- TbMn2Ge2 (I4/mmm, polycrystal, for Tb, 2 K): ordered moment (measured) 8.8 μB
- NdMg2 (Fd-3m, powder, for Nd): ordered moment (measured) 2 μB
- Sr2MnWO6 (P21/c, powder, for Mn, 2.4 K): ordered moment (measured) 4.5 μB
- Ca2FeMoO6 (P21/c, powder, for Mo, 2 K): ordered moment (measured) 0.76 μB
- Co2B (I4/mcm, tetragonal I4/mcm, for Co): ordered moment (measured) 0.76 μB
- HoFe9Mo3 (I4/mmm, for Fe, 6 K): ordered moment (measured) 1.1 μB
- Ce(Ru0.5Fe0.5)2Al10 (Cmcm, orthorhombic YbFe2Al10-type, for Ce, 5 K): ordered moment (measured) 0.17 μB
- La3Pr(CoP)8 (I4/mmm, for Pr, 4 K): ordered moment (measured) 3.1 μB